Table 8. Band gap of some solids
Material	Eg (eV)
Ba3Sc0.5In1.5O5Cu2S2	2.09
Sr3GeOS4	4.1
Ba3FeS4Cl	1.65
LaGaS2O	3.0